Table 3. Band gap of some solids
Material	E_g (eV)
Lu0.5Nd0.5VO4	3.65
NdTe2	0.48
Nd2Sn2O7	3.5
NdCuO2	3.14